| Crystal | E_g (eV) |
|---|---|
| Te₂P₂O₉ | 4.3 |
| Ca₂V₂O₇ | 2.67 |
| Ta₂O₅ | 4.0 |
| CuCo₂O₄ | 1.38 |